CuFeO2 is a semiconductor whose forbidden gap is 1.5 eV.

With a forbidden gap of around 1.8 eV, Hg2Nb2O7 is a semiconductor.

For LaPO4, E_g = 8.7 eV.

Li2O2 (E_g = 3.0 eV) is a semiconductor.

What is the forbidden gap of Ba3Fe2O5Cu2S2? It is approximately 1.03 eV.

Zn(IO3)2 has a forbidden gap of 3.9 eV.

The forbidden gap in LaGdCuO4 amounts to approximately 1.8 eV.

Cu3NaSn2O6 is a semiconductor whose forbidden gap is 2.2 eV.

The conduction band of Ca2.5Sr0.5Ti2O7 lies approximately 3.9 eV above its valence band.

With a forbidden gap of about 3.66 eV, Nd3WO6Cl3 is a wide-gap material.